| Compound | Bandgap (eV) |
|---|---|
| PbS0.5Se0.5 | 0.33 |
| Ag7PbP3S12 | 2.09 |
| Ag2PbGeS4 | 1.68 |
| CsPbBr0.9Cl2.1 | 2.72 |
| TaPbS2 | 0 |
| PbCO3 | 4.4 |
| Pb2Nb2Se4O15 | 3.15 |
| Pb2As2S5 | 1.64 |
| UPb3 | 0 |
| Pb0.6Ge0.4Se | 0.4 |